Pr₄Se₃O₄
Band-gap energy: 1.87 eV

AgGaSe₂
Band-gap energy: 1.8 eV

LaS0.813Se0.187F
Band-gap energy: 2.53 eV

Cu₃SbSe₄
Band-gap energy: 0.31 eV

Zn0.92Cd0.08Se
Band-gap energy: 2.61 eV

FePSe₃
Band-gap energy: 1.3 eV

LaS0.254Se0.746F
Band-gap energy: 2.28 eV

CdSe
Band-gap energy: 1.74 eV

CuGa0.25In0.75Se2
Band-gap energy: 1.13 eV

Sb₂Se₃
Band-gap energy: 1.2 eV